Laboratory data

compound	standard entropy (experimental) [J/(mol K)]
CaMoO4 (I41/a, 298.15 K)	122.6
C2H5NO2 (P21, 298.15 K)	104.3
Tl(CuTe)2 (I4/mmm, 298 K)	249
CaB2Si2O8 (Pnma, 298.15 K)	155.3
NiSO4 (Cmcm, 298.15 K)	103.7
AgTl3Te2 (P21/c, 298 K)	342.1
LiInSe2 (Pna21, 298.15 K)	146.6
TlCl (Pm-3m, 298.15 K)	111.3
NiCl2 (R-3m, 298.15 K)	97.71
Li13Si4 (Pbam, 298 K)	380.6
FeAg2SnS4 (I-42m, 298 K)	285.5
Zr(WO4)2 (P213, 298.15 K)	257.9
Gd2Sn2O7 (Fd-3m, powder, 298.15 K)	260.1
Y2Cu2O5 (Pna21, powder, 298.15 K)	196.5
Ca2SiO4 (P21/c, 298.15 K)	127.6
CuFeS2 (I-42d, 298.15 K)	124.9
CdS (P63mc, 298.15 K)	72.2
C5H11NO2S (P21, powder, 298.15 K)	231.6
MgS (Fm-3m, 298.15 K)	50.3
Fe4N (Pm-3m, 298 K)	156.2
LiHF2 (R-3m, 298.15 K)	71.12
TlCuS (P4/nmm, 298 K)	132.4
Cs2UO4 (I4/mmm, 298.15 K)	219.7
Zr (P63/mmc, 298.15 K)	39
Mg2TiO4 (Fd-3m, 298 K)	111.2
NpO2 (Fm-3m, 298.15 K)	80.31
NdFeO3 (Pnma, 298.15 K)	123.9
PbO (P4/nmm, 298 K)	65.3
Ho (P63/mmc, 298.15 K)	75.3
Re7B3 (P63mc, 298 K)	267
Bi2Se3 (R-3m, polycrystal, 298 K)	245.1
Mn2SiO4 (Pnma, 298.15 K)	155.9